Reported measurements

In the laboratory, BaSO4 (Pnma, 295 K) shows a Poisson's ratio of 0.32.